Laboratory data

TiAl (P4/mmm, polycrystal): Share of the V dopant atoms that sit on Ti sites in L1₀ γ-TiAl holding 2.26 at.% V (48.9 at.% Ti, 48.8 at.% Al), annealed at 1473 K; uncertainty ±2.7, and the other 53.4% sit on Al sites, so V divides about equally between the two sublattices | experimental | value 46.624 % of V atoms